| Compound | Energy gap (eV) |
|---|---|
| Hg3AsSe4Br | 2.1 |
| GePb4Se5 | 0.35 |